PuPt2 is a metal (E_g = 0 eV). What is the bandgap of PuP? It has none, as it is a metal. What is the bandgap of PuRh2? It has none, as it is a metal. Pu2TeO2 (E_g = 0.65 eV) is a semiconductor. Pu has a bandgap of 0 eV. It is a metal. The bandgap in PtS amounts to 0.64 eV. It takes 1.33 eV to lift an electron across the bandgap of Rb2PtI6. U2PtC2 has no bandgap: it is a metal. The bandgap of UPt3 is 0 eV, as it is metallic. PtSn is a metallic conductor, and has no bandgap.